Al6Re has a band gap of 0 eV. It is a metal. Re24Sc5 is a metal (Eg = 0 eV). For rhenium (Re), the band gap is zero. NbRe is a metallic conductor, and has no band gap. Rb4CuSb2Cl12 (Eg = 0.9 eV) is a semiconductor. Another example is RbPb2Cl5, with a band gap of around 4.83 eV. Take the band gap of Rb2Sn4S9 to be 2.56 eV. Rubidium bromide has a 7.4 eV band gap. Rb2Hg6S7 has a 1.55 eV band gap. Rubidium hexabromotellurate(IV) (Rb2TeBr6) (Eg = 2.19 eV) is a semiconductor.